- Mn3O4 (I41/amd, the largest, on the Mn²⁺ site, at 4.2 K, by neutron diffraction, for Mn): ordered moment (measured) 4.7 μB
- DyMgSn (I4/mmm, powder, for Dy, 2 K): ordered moment (measured) 8.3 μB
- Fe3Ga4 (C2/m, powder, base-centered monoclinic, for Fe): ordered moment (measured) 1.4 μB
- YMn6Sn6 (P6/mmm, powder, for Mn, 2 K): ordered moment (measured) 2.1 μB
- Bi0.86Sr0.14FeO2.93 (R3c, for Fe, 300 K): ordered moment (measured) 4.1 μB
- YNiO3 (P21/c, powder, monoclinic distorted perovskite, insulating state, for Ni): ordered moment (measured) 0.7 μB
- BaFe2S3 (Cmcm, at 4 K, by neutron diffraction, on a powder, for Fe): ordered moment (measured) 1.2 μB
- Ho3NiGe2 (Pnma, polycrystal, for Ho, 1.5 K): ordered moment (measured) 9.1 μB